Values from experiment

## V2Ni2.7Co0.3O8 (Cmce, 15 K)
Experimental results
unit cell: a = 5.936 Å, b = 11.39 Å, c = 8.229 Å